| Material | Eg (eV) |
|---|---|
| SrZnSnSe₄ | 2.14 |
| Sr(ZnN)₂ | 1.6 |